{"formula": "Cs4PbI6 (R-3c, optical absorption)", "source": "measured", "optical gap [eV]": 3.38}
{"formula": "MoSe2 (P63/mmc, nanostructure, 1 layer, photoluminescence, 8 K)", "source": "measured", "optical gap [eV]": 1.63}
{"formula": "SnS2 (P-3m1, piezoreflectance, 300 K)", "source": "measured", "optical gap [eV]": 2.29}
{"formula": "Cd0.93Ni0.07O (Fm-3m, film, UV-visible absorption)", "source": "measured", "optical gap [eV]": 2.49}
{"formula": "La0.33Y0.67H3 (Fm-3m, fit of optical transmission edge)", "source": "measured", "optical gap [eV]": 2.33}
{"formula": "Cd0.6Zn0.4O (Fm-3m, film, Transmission and reflection)", "source": "measured", "optical gap [eV]": 3.0}
{"formula": "W0.963Ga0.037S1.83 (P63/mmc, nanostructure, 1 layer, photoluminescence)", "source": "measured", "optical gap [eV]": 1.98}
{"formula": "Cu2V2O7 (C2/c, at 0.11 GPa, at room temperature, by optical absorption, on a single crystal)", "source": "measured", "optical gap [eV]": 1.91}
{"formula": "Ag2CdGeS4 (Pna21, at an unstated temperature, by diffuse reflectance spectroscopy)", "source": "measured", "optical gap [eV]": 2.32}
{"formula": "Gd1.9Tb0.1O2S (P-3m1, doped, hexagonal, UV-vis diffuse reflectance)", "source": "measured", "optical gap [eV]": 4.05}
{"formula": "NaGdS2 (R-3m, at room temperature, from photoluminescence excitation spectra, on an Eu-doped single crystal)", "source": "measured", "optical gap [eV]": 3.76}
{"formula": "Y2O3 (Ia-3, powder, cubic bixbyite, diffuse reflectance)", "source": "measured", "optical gap [eV]": 5.71}
{"formula": "LaBrO (P4/nmm, powder, diffuse reflectance edge)", "source": "measured", "optical gap [eV]": 5.35}
{"formula": "Ba(BO2)2 (R3c)", "source": "measured", "optical gap [eV]": 6.43}
{"formula": "NbNO (P21/c, at an unstated temperature, on a film)", "source": "measured", "optical gap [eV]": 2.1}
{"formula": "BN0.9758S0.0242 (P-6m2, film, UV-vis absorption edge)", "source": "measured", "optical gap [eV]": 5.79}